| Compound | $E_g$ (eV) |
|---|---|
| CeRhSn | 0 |
| CeCd₃P₃ | 0.75 |
| cerium monosulfide | 0 |
| CePtAl₃ | 0 |
| CeCu₂Si₂ | 0 |
| Ce₃Pt₃Sb₄ | 0.08 |